The accepted value for the forbidden gap of TlGaSn₂Se₆ is 1.86 eV.

For gallium(II) sulfide, the forbidden gap is approximately 2.5 eV.

How wide is the forbidden gap in CuGaSnSe₄? It's around 1.42 eV.

With a forbidden gap of approximately 0.88 eV, Tl₂InGaTe₄ is a semiconductor.